Measured properties

[experimental] ErCrO3 (Pnma, of the Cr moments, at 5 K, by magnetisation, on a powder, for Cr): magnetic order = antiferromagnetic
[experimental] YbNi5 (P6/mmm, of the Yb moments, from magnetic susceptibility and magnetisation, at low temperature, for Yb): magnetic order = ferromagnetic
[experimental] Cu2FeSiS4 (Pmn21, of the Fe moments, doubling all three axes, at 2 K, by neutron diffraction, on a powder, for Fe): magnetic order = antiferromagnetic
[experimental] NaFeAs (P4/nmm, in collinear stripes, doubling the cell along c, at 5 K, by neutron diffraction, on a single crystal): magnetic order = antiferromagnetic